The bandgap of MgMoO4 is 4.97 eV. The valence and conduction bands of MoTe2 are separated by approximately 1.0 eV. Mo2Re has no bandgap: it is a metal. The bandgap of MoAl2 is 0 eV, as it is metallic. The bandgap of SiMo3 is 0 eV, as it is metallic. For MoBe12, the bandgap is zero. Consider Bi2Mo2O9, which has a bandgap of approximately 3.1 eV. Ti0.625Mo0.375 is a metal, with no bandgap. Mo3P is a metal (Eg = 0 eV). For YbMo6Se8, the bandgap is zero.